When Bi2Sb2(TeSe)3 (R-3m, 295 K) is measured, the heat capacity is 255 J/(mol K). When RuTe2 (Pa-3, powder, 298.15 K) is measured, the heat capacity is 72.42 J/(mol K). When ZnF2 (P42/mnm, 298.15 K) is measured, the heat capacity is 65.7 J/(mol K). When MgCO3 (R-3c, 298.15 K) is measured, the heat capacity is 75.5 J/(mol K).